How wide is the band gap in Sr₂GeGa₂S₆O? It's about 3.15 eV. The band gap of NiGa₂S₄ is approximately 1.5 eV. What is the band gap of CoGa₃? It has none, as it is a metal. Ga₃Zr is a metallic conductor, and has no band gap. Take the band gap of FeGa2.724Al0.276 to be 0.42 eV. Consider Li₂Ga₂GeS₆, which has a band gap of 3.51 eV.